The bandgap of LaS0.108Se0.892F is 2.23 eV. With a bandgap of 0.12 eV, GaNb4Se8 is a narrow-gap material. It takes approximately 1.03 eV to lift an electron across the bandgap of Hg0.316Cd0.684Se. For Ag2SeO3, $E_g$ = 3.72 eV.